- Ca2Te3O8 (Cmcm, orthorhombic, Pb2Te3O8 type, 297 K): unit cell (experimental) a = 18.737 Å, b = 6.84 Å, c = 18.565 Å
- NaZr2NiF11 (C2/m, 293 K): unit cell (experimental) 13.85 Å³ per atom
- K2MnTe2 (Ibam): unit cell (experimental) a = 7.478 Å, b = 14.105 Å, c = 6.873 Å, 36.25 Å³ per atom
- Sr3Li4Sb4 (Immm): unit cell (experimental) a = 4.88 Å, b = 7.5 Å, c = 15.84 Å, 26.35 Å³ per atom
- CH6O4N4 (P21/c, 296 K): unit cell (experimental) 9.09 Å³ per atom
- CaCu3Ru4O12 (Im-3, cubic A-site ordered quadruple perovskite): unit cell (experimental) a = 7.43 Å
- Y2Mo2O7 (Fd-3m, powder, cubic pyrochlore): unit cell (experimental) a = 10.23 Å
- Eu(BO2)3 (C2/c): unit cell (experimental) b = 8.033 Å
- Ba2CeC3O9F (P21/m): unit cell (experimental) 13.60 Å³ per atom
- CsAuI4O12 (P-1, 293 K): unit cell (experimental) 17.04 Å³ per atom
- Sm4Bi2O (I4/mmm): unit cell (experimental) a = 4.923 Å, c = 17.558 Å
- Ca0.64Y0.36F2.36 (Fm-3m, 293 K): unit cell (experimental) a = 5.536 Å
- SnIr (P63/mmc): unit cell (experimental) a = 3.98 Å, c = 5.556 Å, 19.05 Å³ per atom
- NdS2 (Fd-3m): unit cell (experimental) a = 8.024 Å, 21.53 Å³ per atom
- K2CO3 (P21/c): unit cell (experimental) a = 5.64 Å, b = 9.8 Å, c = 6.88 Å
- BaTi0.8Fe0.2O3 (P4mm, tetragonal perovskite): unit cell (experimental) a = 4.007 Å, c = 4.03 Å
- Ba6Tm2Ti4O17 (P63/mmc, powder, 12-layer hexagonal perovskite, 300 K): unit cell (experimental) a = 5.921 Å
- Zn0.9Cu0.1Cr2O4 (Fd-3m, cubic spinel, 295 K): unit cell (experimental) a = 8.326 Å
- Mn0.3Zn0.7TiO3 (R-3): unit cell (experimental) a = 5.095 Å, c = 14.03 Å
- K2GeF6 (P-3m1): unit cell (experimental) a = 5.62 Å, c = 4.65 Å, 14.13 Å³ per atom
- NaLiFePO4F (Pnma, 300 K): unit cell (experimental) a = 10.985 Å, b = 6.369 Å, c = 11.434 Å, 11.11 Å³ per atom
- Cd2Re2O7 (I4122, phase III, tetragonal distorted pyrochlore): unit cell (experimental) a = 7.239 Å, c = 10.242 Å
- SrErCuS3 (Cmcm, powder): unit cell (experimental) a = 3.927 Å, b = 12.963 Å, c = 10.097 Å
- Mn2Sn (P63/mmc): unit cell (experimental) a = 4.38 Å, c = 5.5 Å, 15.23 Å³ per atom
- C7H6BFO2 (P-1, 100 K): unit cell (experimental) 9.85 Å³ per atom
- WN2 (R-3m): unit cell (experimental) a = 2.89 Å, c = 16.4 Å, 13.18 Å³ per atom
- CdI2 (R-3m): unit cell (experimental) a = 4.24 Å, c = 102.53 Å, 35.47 Å³ per atom
- Ce3ZrO8 (Fm-3m): unit cell (experimental) a = 5.353 Å
- Li0.9455Ag0.0545CeSO (P4/nmm, 298 K): unit cell (experimental) a = 3.982 Å, c = 8.709 Å
- Na2BiSbSe4 (Fm-3m): unit cell (experimental) a = 5.964 Å
- K2NaMoF6 (Fm-3m, powder): unit cell (experimental) a = 8.5 Å
- Zr3Pd4P3 (Pnma): unit cell (experimental) c = 9.979 Å